The accepted value for the band gap of AgGaS2 is 2.7 eV.

Eg(PdS) = 1.6 eV.

CaS exhibits a band gap of approximately 4.4 eV.

The conduction band of Ba3Sc2Cu2S2O5 lies 3.27 eV above its valence band.

Cs2Sb2Sn3S10 has a 2.34 eV band gap.

With a band gap of 2.38 eV, K2Na2Sn3S8 is a semiconductor.